NpN has no gap: it is a metal.

For C₈H₂₂N₂OBi₂I₈, the gap is 1.91 eV.

Li0.5Zn0.5Ge1.5Ga0.5N3 has a 3.27 eV gap.

Going from SrTiN₂ to GaN, the gap rises from 1.63 eV to 3.4 eV.

TlMo₆S₈ is a metal, with no gap.

It takes approximately 3.1 eV to lift an electron across the gap of CsMoO₃(IO₃).

DyMo₆Se₈ has a gap of 0 eV. It is a metal.

The gap of Na₂MoO₄ is around 4.57 eV.

E_g(CsLiMoO₄) = 4.2 eV.